Sodium bromide (NaBr) is known to have a band gap of 7.5 eV. With a band gap of 6.16 eV, Cs2NaY0.997Ce0.003Br6 is an insulator. Sodium tetratungstate (Na2W4O13) has a 3.1 eV band gap. NaTePO5 exhibits a band gap of 3.83 eV. The band gap of Na3Si17 is 0 eV, as it is metallic. Na6CdS4 has a 2.92 eV band gap. NaAsS2 is known to have a band gap of approximately 2.23 eV. NaSb is a semiconductor with a band gap of approximately 0.82 eV. NaCu5S3 is a narrow-gap material. Its band gap is approximately 0.49 eV. What is the band gap of Na2SrGeS4? It is 3.8 eV.